The band gap of SnMo₆Se₈ is 0 eV, as it is metallic. The valence and conduction bands of Pb0.97Sn0.03Se are separated by 0.24 eV. Another example is KSnAsS₅, with a band gap of 2.11 eV. PtSn is metallic, so its band gap is 0 eV. BaZr0.5Sn0.5O3 is a wide-gap material. Its band gap is 4.2 eV. YbZnSn is metallic, so its band gap is 0 eV. The band gap of Cs2SnCl4.86Br1.14 is around 4.03 eV. Cs2SnCl5.11Br0.89 possesses a band gap of 4.42 eV. TlSn₂I₅ has a 2.14 eV band gap. Rb₂Sn₂S₈ (E_g = 2.16 eV) is a semiconductor.